Table 7. Band gap of some solids
Material	Eg (eV)
CsCdCeSe₃	2.4
AgAlGeSe₄	2.02
AgTlSe₂	0.72
K₂Cd(SeO₃)₂	4.77